Values from experiment

formula & method & magnetic order \\
\hline
NdNiC2 (Amm2, of the Nd moments, by ac magnetic susceptibility, on a polycrystal, at low temperature, for Nd) & experiment & antiferromagnetic \\
BaCr2As2 (I4/mmm, powder, ThCr2Si2 type tetragonal, 2 K) & experiment & antiferromagnetic \\
Gd(CuSi)2 (I4/mmm, of the Gd moments, collinear, with k = (1/2, 0, 1/2), at low temperature, for Gd) & experiment & antiferromagnetic \\
CoSe2 (Pa-3, down to 4.2 K, by heat capacity and Mössbauer spectroscopy) & experiment & none \\
MnNiGe (Pnma, of the Mn moments, in a spiral pattern, by neutron diffraction, for Mn) & experiment & antiferromagnetic \\
NdCuSi (P63/mmc, down to 2 K, by magnetisation and heat capacity, on a polycrystal) & experiment & antiferromagnetic \\
ZnMn2O4 (I41/amd, two-dimensional, with k = (0.526, 1, 0), down to 0.3 K, by neutron diffraction, on a single crystal and a powder) & experiment & antiferromagnetic \\
DyGa3 (R-3m, collinear, with k = (1/2, 0, 1/2), at 3.5 K, by neutron diffraction, on a powder) & experiment & antiferromagnetic \\
Gd5Si1.72Ge2.28 (Pnma, orthorhombic low-temperature phase) & experiment & ferromagnetic \\
TmAs (Fm-3m, at 4.2 K, by magnetic susceptibility) & experiment & none \\
YNi5 (P6/mmm) & experiment & none \\
CaFe4As3 (Pnma, at low temperature) & experiment & antiferromagnetic \\
BaMo(PO4)2 (C2/m, in a stripe pattern within the planes, at 1.5 K, by neutron diffraction, on a powder) & experiment & antiferromagnetic \\
FePt3 (Pm-3m, k = (1/2, 1/2, 0), on a chemically ordered bulk sample, at low temperature) & experiment & antiferromagnetic \\
YbNi5 (P6/mmm, of the Yb moments, from magnetic susceptibility and magnetisation, at low temperature, for Yb) & experiment & ferromagnetic \\
NiPt (P4/mmm, at 1.5 and 4.2 K, by magnetisation in high fields) & experiment & none \\
LaErO3 (Pnma, in a pattern that mixes A, G and C types, by neutron diffraction, on a powder, at low temperature) & experiment & antiferromagnetic \\
Lu2CoGa8 (P4/mmm, by magnetisation, on a single crystal) & experiment & none \\
SrTcO3 (Pnma, in a G-type pattern, by neutron diffraction, on a powder) & experiment & antiferromagnetic \\
DyGe2Pt (Immm, by neutron diffraction) & experiment & antiferromagnetic \\
MgSnTm (I4/mmm, in an incommensurate modulated pattern, by neutron diffraction, on a powder) & experiment & antiferromagnetic \\
CaCrO3 (Pnma, powder, orthorhombic GdFeO3-type perovskite, (Pbnm setting) & experiment & antiferromagnetic \\
Yb2In (Pnma, down to 5 K, by magnetisation measurements) & experiment & none \\
Ni3Al (Pm-3m, cubic Cu3Au type (L1_2)) & experiment & ferromagnetic \\